Nb0.78Ta0.22CuO3 is characterized by a gap of around 1.97 eV. TaIrSn is characterized by a gap of approximately 2.4 eV. OsTa is a metal, with no gap. Ti0.2Ta0.8S2 is a metallic conductor, and has no gap.